Some typical values of the band gap are 1.1 eV for LaVO3 and 2.61 eV for TmV2BiO8.